How wide is the band gap in KB₃P₂S₁₀? It's approximately 3.49 eV. Consider CsPbPSe₄, which has a band gap of about 2.08 eV. Another example is ScV0.4P0.6O4, with a band gap of 3.61 eV. Copper diphosphide is a semiconductor. Its band gap is 1.55 eV. Be₅Os is a metal, with no band gap. How wide is the band gap in CeOs₄P₁₂? It's about 0.3 eV. IrOsY is a metal ($E_g$ = 0 eV). AlOs has no band gap: it is a metal. For NdOs₄Sb₁₂, the band gap is zero. The conduction band of Ca₂NiOsO₆ lies 0.33 eV above its valence band.